Table 4. Band gap of some solids
Material	E_g (eV)
CeCo₉Si₄	0
U₂Co₃Si₅	0
Cu₂SiS₃	2.56
SmOCl	4.74
CsSmGeSe₄	2.2
Sm	0